Values from experiment

Experiment gives BaPt2Bi2 (P21/m, powder, monoclinic BaAu2Sb2-type) a unit cell of a = 4.969 Å, b = 4.847 Å, c = 10.646 Å.
Experiments find that K2TeS3 (P21/c, 293 K) has a unit cell of b = 9.059 Å.
Experiment gives AlTiVNb (Im-3m, bcc solid solution) a unit cell of a = 3.189 Å.
Experiments find that Hg3AsClO4 (P213) has a unit cell of a = 8.398 Å.